| compound | value [deg C], measured |
|---|---|
| VO2 (P42/mnm, film): Insulator-to-metal (monoclinic to rutile) transition temperature on heating with 11% of the V replaced by Cr, raised from 58.6 deg C in the undoped film (64.5 against 55.3 deg C on cooling) | 70 |